NiTi (P21/m, powder, B19' monoclinic martensite, 100 K) by measurement -> unit cell a = 2.88 Å, b = 4.115 Å, c = 4.654 Å
Li5SnP3 (Fm-3m, powder, cubic, antifluorite-related with mixed Li/Sn tetrahedral sites, 293 K) by measurement -> unit cell a = 5.987 Å
Ho3Ga5O12 (Ia-3d, 300 K) by measurement -> unit cell a = 12.29 Å, 11.60 Å³ per atom
Fe5Co3Ni2 (Im-3m) by measurement -> unit cell a = 2.848 Å
LuNiGe2 (Immm, 295 K) by measurement -> unit cell a = 4.092 Å, b = 8.418 Å, c = 15.742 Å
VO2 (C2/m) by measurement -> unit cell 11.42 Å³ per atom
Y2NCl3 (Pbcn) by measurement -> unit cell a = 12.761 Å, b = 6.676 Å, c = 6.1 Å
NiCoCr (Fm-3m) by measurement -> unit cell a = 3.559 Å
C5H3BrOS (P21/c, 100 K) by measurement -> unit cell a = 4.117 Å, b = 8.493 Å, c = 17.163 Å
C9H6CrO3 (P21/m, 100 K) by measurement -> unit cell a = 6.023 Å, b = 10.94 Å, c = 6.517 Å
Ti2Al5Cu (Pm-3m) by measurement -> unit cell a = 3.927 Å
H2C3S2 (P21/c, 290 K) by measurement -> unit cell 14.38 Å³ per atom